Laboratory data

## BaO (Fm-3m, powder)
Measured results
electron affinity: 0.57 eV

## Sb2Se3 (Pnma, nanostructure)
Measured results
electron affinity: 3.9 eV

## CaTe (Fm-3m)
Measured results
electron affinity: 3.53 eV

## BaCu2SnS4 (P3121, film)
Measured results
electron affinity: 3.28 eV

## WS2 (R3m, film, 1 layer)
Measured results
electron affinity: 3.62 eV

## SrTe (Fm-3m)
Measured results
electron affinity: 2.4 eV

## CH3NH3SnI3 (Pm-3m, film)
Measured results
electron affinity: 4.07 eV

## RbCl (Fm-3m, film)
Measured results
electron affinity: 0.5 eV